Consider SrGa2Te4, which has a band gap of about 0.93 eV.

The accepted value for the band gap of AGS (AgGaS2) is about 2.7 eV.

(Al0.17Ga0.83)2O3 possesses a band gap of 4.98 eV.

Cs2Ga2Se5 exhibits a band gap of approximately 2.08 eV.

Ga0.917In0.083As0.079Sb0.921 is characterized by a band gap of approximately 0.62 eV.

Nb5Ga3 is a metal (Eg = 0 eV).

The band gap is 1.96 eV in Ga0.995B0.005Se, against 1.16 eV in Al0.4Ga0.6Sb.

The conduction band of Ga0.6In0.4Sb lies approximately 0.4 eV above its valence band.

For ScGa3, the band gap is zero.